GdMo6Se8 has no band gap: it is a metal. Gd2SO2 exhibits a band gap of about 4.6 eV. Gd1.05Sc0.95Se3 (E_g = 1.2 eV) is a semiconductor. GdBrH2 (E_g = 2.66 eV) is a semiconductor. SrGa2S4's band gap is around 4.4 eV. CdGa2Se4 (E_g = 2.43 eV) is a semiconductor.